| compound | elastic constant C23 [GPa], lab-measured |
|---|---|
| Al2Si(O2F)2 (Pnma) | 80.6 |
| BeAl2O4 (Pnma) | 111 |
| Mg0.8Li0.1Sc0.1SiO3 (Pbcn, 295 K) | 70 |